Values from experiment

## U (Cmcm, polycrystal, 300 K)
Measured results
work function: 3.5 eV

## Mo (Im-3m)
Measured results
work function: 4.39 eV

## Rh (Fm-3m, (111) face)
Measured results
work function: 5.46 eV

## CsPbBr3 (Pnma, surface, perovskite)
Measured results
work function: 3.6 eV

## Si (Fd-3m, (111) face)
Measured results
work function: 4.83 eV

## SnS (Pnma, film, (100) face, layered SnS)
Measured results
work function: 4.46 eV

## Au (Fm-3m, (111) face)
Measured results
work function: 5.18 eV

## In4Se3 (Pnnm, (100) face)
Measured results
work function: 4.3 eV

## Pb (Fm-3m)
Measured results
work function: 4.25 eV

## Ag (Fm-3m, (110) face)
Measured results
work function: 4.14 eV

## Ca3PbO (Pm-3m, (001) face)
Measured results
work function: 3.5 eV

## Pd (Fm-3m, (111) face)
Measured results
work function: 5.68 eV